The band gap is 3.9 eV for tin dichloride (SnCl2), 1.87 eV for Cd2P3Cl, 3.0 eV for caesium antimony chloride (Cs3Sb2Cl9), 1.96 eV for Cs2AgTlCl6, 4.79 eV for potassium lead chloride and 2.37 eV for rubidium tetrachloroaurate(III).